The conduction band of Sr2CaMoO6 lies around 2.7 eV above its valence band.

Mo6S8Tb is a metal, with no band gap.